Some typical values of the band gap are 3.6 eV for NaSbO3, 7.2 eV for YOF, 3.65 eV for La2MoO6 and 7.2 eV for ScPO4.